Nb3P is a metal, with no forbidden gap.

The forbidden gap in LiNb0.11Ta0.89O3 amounts to around 4.01 eV.

The forbidden gap of Nb6C5 is 0 eV, as it is metallic.

$E_g$(Cu3NbS3.4Se0.6) = 2.44 eV.